- Mg2SiO4 (Imma): Mean linear compressibility of the b axis (about 11.45 Å), -(1/b)db/dP, under hydrostatic pressure from 0 to 10.12 GPa; positive means the axis shortens: value (measured) 1.46 1e-3 1/GPa
- Bi2O3 (P21/c, powder): Linear compressibility of the a axis (5.849 Å, P21/c) at zero pressure, -(1/a) da/dP, positive for shrinking, from a Murnaghan fit up to 20 GPa in argon: value (measured) 2.07 1e-3 1/GPa
- FeSe (Cmme, powder, 50 K): Linear compressibility -(1/b)(db/dP) along the longer in-plane axis b, at 50 K over 0-0.6 GPa (positive means contraction): value (measured) 6.9 1e-3 1/GPa
- FeSe (Cmme, powder, 50 K): Linear compressibility -(1/a)(da/dP) along the shorter in-plane axis a, at 50 K over 0-0.6 GPa (positive means contraction): value (measured) 6.3 1e-3 1/GPa